Reported measurements

C3IF2 (P21/c, 180 K) by measurement -> unit cell 17.39 Å³ per atom